Measured properties

According to lab measurements, Mo0.26W0.74S1.44Se0.56 (P63/mmc, 1 layer, room-temperature photoluminescence peak) has an optical gap of 1.8 eV.
According to lab measurements, CaSiN2 (Pbca, at an unstated temperature, by diffuse reflectance) has an optical gap of 4.5 eV.
According to lab measurements, BiO2 (C2/c, at an unstated temperature) has an optical gap of 2.0 eV.
According to lab measurements, MgWO4 (P2/c, at an unstated temperature, by ultraviolet–visible spectroscopy, on a sample made by solid-state reaction) has an optical gap of 4.2 eV.
According to lab measurements, CdO (Fm-3m, film, optical transmission) has an optical gap of 2.2 eV.
In the laboratory, MoSe2 (P-6m2, film, 1 layer, photoluminescence peak) shows an optical gap of 1.6 eV.
According to lab measurements, Al2.1Ga0.9Si0.00033N3 (P63mc, film, UV-visible absorption edge, 295 K) has an optical gap of 5.2 eV.
In the laboratory, Ga0.832In0.168As0.134Sb0.866 (F-43m, infrared transmission edge) shows an optical gap of 0.6 eV.
In the laboratory, LuVO4 (I41/amd, at an unstated temperature, by optical absorption, on a single crystal) shows an optical gap of 3.8 eV.
In the laboratory, Zr(WO4)2 (P213, at an unstated temperature) shows an optical gap of 4.0 eV.
According to lab measurements, Ag2CO3 (P21/m, from a Tauc plot for an indirect gap, at an unstated temperature, by diffuse reflectance, on a powder) has an optical gap of 2.4 eV.
In the laboratory, In2O3 (Ia-3, film, optical transmission) shows an optical gap of 3.7 eV.